Table 5. Band-gap energy of some solids
Material	$E_g$ (eV)
Li₂SrGeS₄	3.75
Cu1.10Ga1.09Ge0.91S4	2.49
germanium diselenide	2.5
GeS0.39Se0.61	1.33
copper germanium selenide	0.78
Sr₂GeSe₄	2.0